Energy gap
- ZrZn₂: 0 eV
- K2Mg0.5Zn2.5Se4: 3.06 eV
- Cd0.9716Zn0.0284Te: 1.53 eV
- ZnCd₂Se₃: 1.99 eV
- Zn0.83Cd0.17Se: 2.49 eV
- MnZn(GeN₂)₂: 2.6 eV